Band gap
- GeS0.46Se0.54: 1.36 eV
- Se (hexagonal): 1.8 eV
- PdSe: 0.2 eV
- Hg0.316Cd0.684Se: 1.03 eV
- SnSe: 0.9 eV
- Nb2Se3: 0 eV
- In0.8Ga1.2HgSe4: 1.89 eV
- Cu2GeS0.6Se2.4: 1.07 eV
- Ag8SnSe6: 0.82 eV
- HfSe3: 1.02 eV